| Compound | Bandgap (eV) |
|---|---|
| cadmium chromium selenide (CdCr2Se4) | 1.3 |
| Zn0.33Cd0.67Se | 1.99 |